Some typical values of the forbidden gap are 0.5 eV for Cs3Bi, 1.8 eV for CuBi(WO4)2, 0.29 eV for Pb7Bi4Se13, 0 eV for Ti4MnBi2, 1.2 eV for Cu3BiS3 and 1.1 eV for BiNiO3.